Values from experiment

composition & method & isomer shift [mm/s] \\
\hline
GdFeO3 (Pnma, against α-iron, at 293 K, by Mössbauer spectroscopy, on a powder, for Fe) & experiment & 0.36 \\
FeSe (P4/nmm, against α-iron, at 299.5 K, by Mössbauer spectroscopy, on single crystals, for Fe) & experiment & 0.45 \\